Experimental results

## BaLi2Ge (Pmmn)
Measured results
unit cell: c = 6.304 Å

## Cs2TiP4O13 (P-1)
Measured results
unit cell: 15.60 Å³ per atom

## Mn0.2Fe0.8NiGe (P63/mmc)
Measured results
unit cell: a = 4.03 Å, c = 5.12 Å

## C6H4BrNO (P21/c, 290 K)
Measured results
unit cell: a = 15.06 Å

## Sr3NiPtO6 (R-3c, ceramic, K4CdCl6-derived rhombohedral, hexagonal setting)
Measured results
unit cell: a = 9.583 Å, c = 11.155 Å

## Ba2CoMoO6 (Fm-3m, powder, 295 K)
Measured results
unit cell: a = 8.088 Å

## GdMoB4 (Pbam)
Measured results
unit cell: a = 6.053 Å, b = 11.7 Å, c = 3.635 Å

## W0.9Mo0.1B2 (P63/mmc)
Measured results
unit cell: a = 2.987 Å, c = 13.893 Å